For Sr2ZnO2Cl2, the band gap is 3.66 eV.

LaZn has no band gap: it is a metal.

Sr(ZnSb)2's band gap is 0.27 eV.

Zn(IO3)2 has a band gap of 3.9 eV.

Zn is a metal, with no band gap.

Cu1.92Zn0.98Ge0.18Si0.85Se4 possesses a band gap of around 1.95 eV.